The band gap of CeMgZn2 is 0 eV, as it is metallic.

$E_g$(MgTi2O5) = 3.6 eV.

MgSiP2 is a semiconductor whose band gap is approximately 2.03 eV.

LaMg is a metallic conductor, and has no band gap.

MgF2's band gap is 12.2 eV.

MgSiAs2 has a 1.83 eV band gap.